Reported measurements

- Sb2S3 (Pnma): Approximate As content at which the two long cell axes of stibnite (Sb1-xAsx)2S3 become equal; As lengthens the shorter of the two (Pnma c) and shortens the longer (Pnma a) and the chain axis (Pnma b): value (measured) 25 mol% As